Measured properties

[experimental] La2O3 (Ia-3, film): Lattice mismatch to GaAs, (a_oxide - 2a_GaAs)/2a_GaAs, of undoped cubic La2O3, the Y-free reference of a La2-xYxO3 series; positive means the oxide's lattice constant exceeds twice that of GaAs: value = 0.04 %
[experimental] Pd (Fm-3m, (100) face, 150 K): Change of the spacing between the first and second atomic layers of clean, hydrogen-free Pd(001) at 150 K, relative to the bulk spacing (positive is expansion): value = 0.2 %